PdPAs
Gap: 0.45 eV

InPS4
Gap: 3.44 eV